| Material | Band gap (eV) |
|---|---|
| MnGe | 0 |
| AgInGeSe4 | 1.58 |
| YbCu2Ge2 | 0 |
| Tl2GeSe3 | 1.7 |